CaTa4O11
Band gap: 4.4 eV

Sb4Br2O5
Band gap: 3.4 eV